Li2CoSn3S8 is known to have a band gap of 1.36 eV. Consider Cu2BaSnS4, which has a band gap of 1.95 eV.